The accepted value for the bandgap of RbAu(IO3)4 is approximately 2.5 eV. Ce3Sb4Au3 (E_g = 0.07 eV) is a narrow-gap material. CeAuSb2 is a metal (E_g = 0 eV). Au5Sn is a metal, with no bandgap.